Table 6. Energy gap of some solids
Material	Eg (eV)
CuCd2InSe4	1.05
Ir3Si5	1.2